Cu2SiS3 is a semiconductor with a band gap of approximately 2.56 eV. RuS2 is known to have a band gap of 1.3 eV. Another example is Lu2S3, with a band gap of 3.18 eV. The band gap of RbCuZrS3 is 1.44 eV.